Experimental results

Sr2YbNbO6 (P21/c, powder, 295 K) was studied experimentally, and its unit cell equals a = 5.79 Å, b = 5.817 Å.
As measured, NaH3C3SNO3F3 (Pnma, 173 K) is found to have a unit cell of a = 20.045 Å, b = 7.683 Å, c = 4.92 Å, 12.63 Å³ per atom.
As measured, KO3 (I4/mcm, 248 K) is found to have a unit cell of a = 8.648 Å.
GaFe0.4Cr0.6Co2 (Fm-3m, 295 K) was studied experimentally, and its unit cell equals a = 5.757 Å.
C8H8I2NO2Rh (P-1, 150 K) was studied experimentally, and its unit cell equals 14.70 Å³ per atom.
PrAuAs2 (P4/nmm, powder) was studied experimentally, and its unit cell equals a = 4.09 Å, c = 10.212 Å.
PbO (Pbcm) was studied experimentally, and its unit cell equals b = 5.476 Å.
UBrO2 (Cmcm) was studied experimentally, and its unit cell equals a = 4.106 Å, b = 20.2 Å, c = 3.98 Å, 20.63 Å³ per atom.
As measured, VPH11C2N2O3F3 (P212121, 293 K) is found to have a unit cell of a = 6.44 Å, b = 9.518 Å, c = 12.809 Å, 8.53 Å³ per atom.
YbCo2Si2 (I4/mmm, powder, 295 K) was studied experimentally, and its unit cell equals a = 3.851 Å.
As measured, YbCu2Mo3O12 (P21/m) is found to have a unit cell of 13.51 Å³ per atom.
RbPtF6 (R-3, powder) was studied experimentally, and its unit cell equals c = 7.65 Å.
As measured, C18H15NO2 (P21, 193 K) is found to have a unit cell of 9.53 Å³ per atom.
FeCo (Im-3m) was studied experimentally, and its unit cell equals a = 2.852 Å.
As measured, C10H9N3O2 (P-1, 296 K) is found to have a unit cell of 9.97 Å³ per atom.
NaHSO4 (P21/c) was studied experimentally, and its unit cell equals b = 7.5 Å.